The conduction band of CdTl2Se4 lies 0.84 eV above its valence band.

How wide is the band gap in Cs2MnP2Se6? It's 2.19 eV.

How wide is the band gap in KTbSe4? It's 1.65 eV.

The conduction band of CuBi(PSe3)2 lies 1.2 eV above its valence band.

Cu2BaGeSe4 is characterized by a band gap of approximately 1.88 eV.

Li2BaSnSe4 is a semiconductor. Its band gap is 2.18 eV.

For ZnCr2Se4, E_g = 1.28 eV.

What is the band gap of SnMo6S6Se2? It has none, as it is a metal.

Cu2.05Mn0.98Sn0.99Se4 is known to have a band gap of about 1.21 eV.

With a band gap of about 1.95 eV, TlGaSnSe4 is a semiconductor.